LaCuOTe exhibits a bandgap of around 2.31 eV.

Gd2TiZnO6 ($E_g$ = 3.8 eV) is a wide-gap material.

For Sb2PbO6, the bandgap is 3.54 eV.

Y3GaO6 exhibits a bandgap of approximately 5.49 eV.

How wide is the bandgap in Cd(SbO3)2? It's approximately 3.48 eV.

MgTa2O6 exhibits a bandgap of around 4.28 eV.

The accepted value for the bandgap of Cd12Ge17B8O58 is approximately 4.27 eV.

KTaO3 (perovskite) ($E_g$ = 3.57 eV) is a wide-gap material.

Y2O2Bi is metallic, so its bandgap is 0 eV.

Mn2O3 exhibits a bandgap of 0.45 eV.